For K₃Li₂Nb₅O₁₅, the band gap is 3.2 eV. Ti₇₀Nb₃₀ is a metal (E_g = 0 eV). The valence and conduction bands of Ba0.4Sr0.6Nb2O6 are separated by 3.35 eV. NbNi₂Sn is a metal (E_g = 0 eV). Gadolinium niobate is known to have a band gap of 4.93 eV. Tl₃NbS₄ is a semiconductor with a band gap of about 2.58 eV. K₇NbAs₄'s band gap is 1.8 eV. Nb₃B₂ has no band gap: it is a metal. NbS₃ (P21/m) and triniobium octachloride (Nb₃Cl₈) have band gaps of 0.38 and 1.12 eV, respectively.